MnV₂O₆
Band gap: 1.31 eV

MnBi
Band gap: 0 eV

ErMnO₃
Band gap: 1.6 eV

MnAs₃H₄S₆N
Band gap: 2.08 eV

Mn(BiTe₂)₂
Band gap: 0.17 eV

Mn₂O₃
Band gap: 0.45 eV